{"formula": "CrBO3 (R-3c, powder, 295 to 903 K)", "source": "lab-measured", "linear thermal expansion coefficient [10⁻⁶/K]": 6}
{"formula": "NbB2 (P6/mmm, polycrystal, in the basal plane, 298 to 1023 K)", "source": "lab-measured", "linear thermal expansion coefficient [10⁻⁶/K]": 5.51}
{"formula": "BaGa4Se7 (Pc, along a, 293 to 573 K)", "source": "lab-measured", "linear thermal expansion coefficient [10⁻⁶/K]": 9.24}
{"formula": "Ti0.775Nb0.225 (Cmcm, orthorhombic alpha'' martensite, along b, 323 to 483 K)", "source": "lab-measured", "linear thermal expansion coefficient [10⁻⁶/K]": -95.1}
{"formula": "Gd2O3 (C2/m, along c, 293 to 1173 K)", "source": "lab-measured", "linear thermal expansion coefficient [10⁻⁶/K]": 13.9}
{"formula": "Bi6Te2O15 (Pnma, powder, orthorhombic pingguite, 298 K)", "source": "lab-measured", "linear thermal expansion coefficient [10⁻⁶/K]": 9.23}
{"formula": "Ho4Hf3O12 (Fm-3m, 300 to 1473 K)", "source": "lab-measured", "linear thermal expansion coefficient [10⁻⁶/K]": 9.51}
{"formula": "Zr2Co0.063Ni0.937 (I4/mcm, 303 to 573 K)", "source": "lab-measured", "linear thermal expansion coefficient [10⁻⁶/K]": 11}
{"formula": "MgO (Fm-3m, 295 K)", "source": "lab-measured", "linear thermal expansion coefficient [10⁻⁶/K]": 10.8}
{"formula": "CuGaS2 (I-42d, chalcopyrite, 295 K)", "source": "lab-measured", "linear thermal expansion coefficient [10⁻⁶/K]": 8}
{"formula": "Co0.9Ni0.1Zr2 (I4/mcm, in the basal plane, 303 to 573 K)", "source": "lab-measured", "linear thermal expansion coefficient [10⁻⁶/K]": 20.2}
{"formula": "InN (P63mc, in the basal plane, 295 K)", "source": "lab-measured", "linear thermal expansion coefficient [10⁻⁶/K]": 3.8}
{"formula": "CeSiO4 (I41/amd, powder, in the basal plane, 298 to 1158 K)", "source": "lab-measured", "linear thermal expansion coefficient [10⁻⁶/K]": 4.21}
{"formula": "NbFeSb (F-43m, powder, 300 to 1073 K)", "source": "lab-measured", "linear thermal expansion coefficient [10⁻⁶/K]": 8}
{"formula": "Mg(HO)2 (P-3m1, powder, 293 to 583 K)", "source": "lab-measured", "linear thermal expansion coefficient [10⁻⁶/K]": 36.3}
{"formula": "Ca1.017Mg0.916Fe0.070Mn0.006Zn0.001Si0.995O4 (Pnma, 298 K)", "source": "lab-measured", "linear thermal expansion coefficient [10⁻⁶/K]": 8.67}